Sr2ZnGe2O7
Band gap: 4.31 eV

SrSn(PO4)2
Band gap: 3.76 eV

SrCu2Sb2
Band gap: 0 eV

Sr2YTaO6
Band gap: 4.7 eV